Measured properties

formula & method & Sommerfeld coefficient [mJ/(mol K²)] \\
\hline
Ti5Re24 (I-43m, from the heat capacity, on a polycrystal) & experiment & 111.8 \\
ZrZn2 (Fd-3m, at a low temperature, from the heat capacity, on a single crystal) & experiment & 45 \\
LaAlGe (I41md, below 10 K, from the heat capacity, on a single crystal) & experiment & 0.93 \\
Be (P63/mmc, from the heat capacity) & experiment & 0.17 \\
CeAuAl3 (I4mm, in the antiferromagnetic state, below 1 K, by heat capacity, on a polycrystal) & experiment & 227 \\
CeMg2Cu9 (P63/mmc, extrapolated to 0 K in the antiferromagnetic state, from the specific heat, on a single crystal) & experiment & 160 \\
Sr2FeMoO6 (I4/mmm, roughly, from 0.45 to 3 K, from the heat capacity, on a polycrystal) & experiment & 11.5 \\
Co3Sn2S2 (R-3m, at low temperatures, from the heat capacity, on a single crystal) & experiment & 11 \\
LaAgSb2 (P4/nmm, within the charge-density-wave state, above 1 K, by relaxation calorimetry, on a single crystal) & experiment & 1.95 \\
In (I4/mmm, from the heat capacity) & experiment & 1.69 \\
Ca3Ir4Ge4 (I-43m, roughly, at low temperatures, from the heat capacity, on a polycrystal) & experiment & 25 \\
Cr (Im-3m, roughly, from 1.8 to 10 K, from the specific heat) & experiment & 1.3 \\